{"formula": "FeH12C2N2Cl4 (Pccn, 105 K)", "source": "experimental", "unit cell": "a = 7.169 Å, b = 7.169 Å, c = 19.064 Å, 11.66 Å³ per atom"}
{"formula": "La2ZnPtO6 (P21/c, powder)", "source": "experimental", "unit cell": "a = 5.594 Å, b = 5.688 Å"}
{"formula": "Mo0.94Fe0.06 (Im-3m)", "source": "experimental", "unit cell": "a = 3.136 Å"}
{"formula": "BaNaBO3 (C2/m, 296 K)", "source": "experimental", "unit cell": "13.52 Å³ per atom"}
{"formula": "CoAgO2 (R-3m, 3-layer polytype, powder)", "source": "experimental", "unit cell": "a = 2.873 Å, c = 18.336 Å"}
{"formula": "CeMgZn2 (Fm-3m, 295 K)", "source": "experimental", "unit cell": "a = 7.036 Å, 21.77 Å³ per atom"}
{"formula": "YFeO3 (Pnma, orthorhombic perovskite, Pbnm setting)", "source": "experimental", "unit cell": "a = 5.282 Å, b = 5.595 Å, c = 7.605 Å"}
{"formula": "K2MoO4 (C2/m)", "source": "experimental", "unit cell": "a = 12.348 Å, b = 6.081 Å, c = 7.538 Å"}